Experimental results

| formula | value [cm-1/GPa], measured |
|---|---|
| AlN (P63mc, wurtzite, 300 K): E2(low) linear coefficient, run 1 (He medium) | 0.05 |
| GaN (P63mc, 295 K): Linear shift of the A1(LO) Raman mode of wurtzite GaN (739.2 cm-1 at ambient pressure) per GPa of hydrostatic pressure, up to 16 GPa at room temperature; positive means the mode stiffens on compression | 3.53 |
| C10H8 (P21/c, 295 K): Pressure coefficient dν/dP of the intramolecular Raman band at 1524.6 cm-1 (ambient); positive = stiffens under hydrostatic pressure | 8.7 |
| CuBiSeO (P4/nmm, powder): Pressure coefficient of the upper A1g Raman mode (176.0 cm-1 at ambient pressure) under quasi-hydrostatic compression, not biaxial strain; positive means the frequency rises with pressure | 1.35 |
| CaCu3Ti4O12 (Im-3, ceramic, cubic complex perovskite): Ag(1) at 444 cm-1, linear fit 0-5.32 GPa | 1.47 |
| In2Se3 (R3m, powder, 295 K): Linear hydrostatic pressure coefficient dω/dP (positive = stiffens) of the highest A1 Raman mode, at 247.5 cm-1, in R3m α-In2Se3, up to about 0.9 GPa at room temperature | 2.98 |
| HfS2 (P-3m1, 295 K): Linear pressure coefficient of the Raman Eg mode frequency (260.2 cm-1 at zero pressure) under hydrostatic pressure up to 10 GPa; positive means the mode stiffens | 2.33 |
| AlN (P63mc, wurtzite, 300 K): E1(TO) linear coefficient, run 2 (methanol-ethanol medium) | 4.55 |
| ZnO (P63mc, wurtzite, 300 K): E2(high), linear coefficient up to 5.5 GPa | 5.04 |
| InN (P63mc, film, 295 K): Linear hydrostatic pressure coefficient of the E2(low) phonon frequency of wurtzite InN, 88 cm-1 at zero pressure (negative: softens on compression) | -0.35 |
| LiNbO3 (R3c, ferroelectric): A1(LO2), uniaxial compression along y, Z(XX)Z geometry; positive = hardening under compression | 4.58 |
| In2O3 (Ia-3, powder, cubic bixbyite, 300 K): Tg mode at 306 cm-1, linear term at zero pressure | 2.4 |